For ZrAs, the band gap is zero. Ga2.5As1.5Se1.5 is characterized by a band gap of 1.6 eV.